Researchers measured CrReO4 (P42/mnm, 293 K) and found that its unit cell is a = 4.67 Å, c = 2.86 Å.
When BaCeSn2S6 (Pmc21, 153 K) is measured, the unit cell is a = 4.07 Å, b = 19.86 Å, c = 11.87 Å, 24.0 Å³ per atom.
When C26H10N4S4 (P-1) is measured, the unit cell is a = 7.52 Å, b = 7.89 Å, c = 9.25 Å.
When C13H9BrN2O2S (P21/c, 294 K) is measured, the unit cell is 11.4 Å³ per atom.
When W0.99Zn0.01O3 (P21/c, nanostructure) is measured, the unit cell is a = 7.27 Å, b = 7.56 Å.
Researchers measured C7H8CuN4S2 (P-1, 100 K) and found that its unit cell is 11.1 Å³ per atom.
Researchers measured TiCo2Si (Fm-3m) and found that its unit cell is a = 5.77 Å.
Researchers measured Sr2In2O5 (Ima2) and found that its unit cell is a = 15.84 Å, b = 6.05 Å, c = 5.81 Å, 15.5 Å³ per atom.
Researchers measured SrNdFeRuO6 (Pnma, 300 K) and found that its unit cell is b = 7.83 Å.
When KNaS (Pnma) is measured, the unit cell is a = 7.82 Å, b = 4.6 Å, c = 8.33 Å.
Researchers measured CaAl2 (Fd-3m) and found that its unit cell is a = 8.02 Å, 21.5 Å³ per atom.
When ZnGa0.476Al1.524O4 (Fd-3m, 295 K) is measured, the unit cell is a = 8.15 Å.